Forbidden gap
- KGaSnS₄: 2.1 eV
- Na₂ZnSnS₄: 3.1 eV
- CdSnSBr₂: 2.72 eV
- arsenic monosulfide (As₄S₄): 2.5 eV
- BiAgOS: 1.5 eV
- tungsten disulphide (WS₂): 1.35 eV